Table 1. Band-gap energy of some solids
Material	Eg (eV)
Na₈Pb₂(Ge₂S₆)₂	2.43
PbS₃Ta	0
CsPbBr₂Cl	2.57
Sr0.25Pb1.75GeSe4	1.45
K₂Pb₃C₃O₉F₂	4.32
AgPbSbS₃	1.5
Ag₂PbSiS₄	1.87
thallium lead iodide	2.3
Pb₃Zr₅	0
dicalcium lead tetraoxide	2.94